YPtSb
Forbidden gap: 0.16 eV

SbSeBr
Forbidden gap: 1.84 eV

SbTaO4
Forbidden gap: 3.7 eV

Cs3Sb2Br9
Forbidden gap: 2.36 eV

KSbS2
Forbidden gap: 1.67 eV

Al0.2Ga0.8Sb
Forbidden gap: 0.94 eV

Ba2AlSbS5
Forbidden gap: 2.57 eV

Mg3Sb1.1Bi0.9
Forbidden gap: 0.24 eV

BaGa2Sb2
Forbidden gap: 0.35 eV

Ba2GdSbO6
Forbidden gap: 4.46 eV